Fe2SiSe4
Band gap: 0.66 eV

NbSiAs
Band gap: 0 eV

CrSi2
Band gap: 0.35 eV

Ge0.8Si0.2
Band gap: 0.86 eV

CeRhSi2
Band gap: 0 eV

AgYSiS4
Band gap: 3.18 eV